MgSiO3 (Pnma, orthorhombic perovskite (Pbnm), (Pbnm setting, 300 K) | measured | elastic constant C33 481 GPa
AgGaS2 (I-42d, chalcopyrite) | measured | elastic constant C33 75.1 GPa
SiO2 (P3221, 303 K) | measured | elastic constant C33 105.5 GPa
Ge3Pb5O11 (P3, 298 K) | measured | elastic constant C33 94.2 GPa
Mn2SiO4 (Pnma, 295 K) | measured | elastic constant C33 246.5 GPa
AlPO4 (P3221) | measured | elastic constant C33 87.1 GPa
Cr2O3 (R-3c) | measured | elastic constant C33 362 GPa
NbSe2 (P63/mmc) | measured | elastic constant C33 67 GPa
LuPO4 (I41/amd) | measured | elastic constant C33 382 GPa
MoS2 (R3m, 3-layer polytype) | measured | elastic constant C33 48.32 GPa
URu2Si2 (I4/mmm, 20 K) | measured | elastic constant C33 307.4 GPa
In4Se3 (Pnnm) | measured | elastic constant C33 64.3 GPa
BaTiO3 (P4mm) | measured | elastic constant C33 165 GPa